The conduction band of KAg2PS4 lies about 2.92 eV above its valence band.

The band gap in KGaSnS4 amounts to 2.1 eV.

Pb5Sb4S11 is a semiconductor. Its band gap is 1.32 eV.

The band gap of CdSnSCl2 (2.87 eV) is narrower than that of CuAlS2 (3.5 eV).

E_g(KB3P2S10) = 3.49 eV.

The accepted value for the band gap of K3Cu3Th2S7 is around 2.49 eV.

The band gap in ZnTm2S4 amounts to around 3.6 eV.

KThCuS3 is known to have a band gap of around 2.95 eV.

The band gap of MnPS3 is around 3.0 eV.